Another example is LaFS0.51Se0.49, with a bandgap of 2.35 eV. Take the bandgap of RbPbCO3F to be around 4.1 eV. BaAlBO3F2 and barium fluoride have bandgaps of 7.52 and 10.59 eV, respectively. The accepted value for the bandgap of Cs2AgF4 is about 2.2 eV. With a bandgap of 2.11 eV, EuAgSeF is a semiconductor.